The valence and conduction bands of Ag₈GeS₆ are separated by approximately 1.39 eV. The accepted value for the band gap of CuInGeSe₄ is 1.26 eV. CeTiGe is metallic, so its band gap is 0 eV. Pr₂Rh₃Ge₅ is a metal, with no band gap. Consider Pb0.6Ge0.4Se, which has a band gap of about 0.4 eV. The conduction band of Ge0.825Sn0.175 lies 0.38 eV above its valence band. CsSn0.28Ge0.72Br3 is a semiconductor whose band gap is 2.3 eV. Ti₃GeC₂ is a metallic conductor, and has no band gap. CsGeB₃O₇ exhibits a band gap of 5.76 eV. The valence and conduction bands of rubidium germanium bromide (RbGeBr₃) are separated by around 2.74 eV.